$E_g$(Cu0.68Ag0.3InTe2) = 0.9 eV. How wide is the gap in PbFe2Te4? It's 0.55 eV. Consider Cd4HgTe5, which has a gap of 1.05 eV. Tl4PbTe3 has a gap of about 0.19 eV. The gap in Li2TiTeO6 amounts to about 3.67 eV. Ba3Ge2O4Te3 has a gap of around 2.08 eV. Going from NdTe2 to TeO3, the gap rises from 0.48 eV to 3.25 eV. Pb0.94Sn0.06Se0.94Te0.06 is a narrow-gap material. Its gap is 0.16 eV. The gap of Hg2GeTe4 is about 0.4 eV.